Laboratory data

According to lab measurements, Li1.075Cr0.075Ni0.35Mn1.5O4 (Fd-3m, powder, cubic spinel) has a unit cell of a = 8.17 Å. According to lab measurements, VSb2O5 (C2/c) has a unit cell of 14.76 Å³ per atom. According to lab measurements, SiC (F-43m, powder, zinc blende (3C, beta), 298 K) has a unit cell of a = 4.36 Å. According to lab measurements, VO2 (P21/c, powder, monoclinic M1, 300 K) has a unit cell of a = 5.352 Å, b = 4.521 Å, c = 5.38 Å.